Cu3AsS4 is a semiconductor with a band gap of 1.24 eV. It takes 0.78 eV to lift an electron across the band gap of iron arsenic sulfide. The accepted value for the band gap of Cu3NbS3.4Se0.6 is 2.44 eV. GeS0.39Se0.61 has a band gap of around 1.33 eV. Rb6(PS5)(P2S10) is a semiconductor with a band gap of 2.3 eV. Li2NiSn3S8 possesses a band gap of around 1.35 eV. Boron thiophosphate (BPS4) is characterized by a band gap of around 3.3 eV. E_g(CuGaS0.5Se1.5) = 1.87 eV. The valence and conduction bands of SnS1.62Se0.38 are separated by about 1.79 eV. Take the band gap of iron(II) sulfide to be 0.1 eV.